Laboratory data

compound & method & value [1] \\
\hline
TiZrInC (P63/mmc, 211 MAX phase solid solution, hexagonal, 300 K): K'o, Birch-Murnaghan fit & experiment & 3.8 \\
MnSi (P213, polycrystal): Solubility limit of Ge in B20 MnSi at ambient pressure after annealing at 1073 K, as the fraction x of Si replaced in MnSi(1-x)Ge(x) & experiment & 0.144 \\